Mg0.25Zn0.75Al2O4 (Fd-3m) | experimental | unit cell a = 8.077 Å
TaB2 (P6/mmm) | experimental | unit cell a = 3.097 Å, c = 3.225 Å, 8.93 Å³ per atom